Table 1. Bandgap of some solids
Material	$E_g$ (eV)
Cs3(Sb0.43Bi0.57)2Br9	2.11
Bi3In5	0
BiBr	0.22
Bi2Mo0.94W0.06O6	2.56
AgBi2	0
BiGdO3	2.25
Bi4Cl3IO4	2.24
Cs3Bi2Br4.48Cl4.52	2.78
Bi3TiNbO9	3.1
RbBiS2	1.36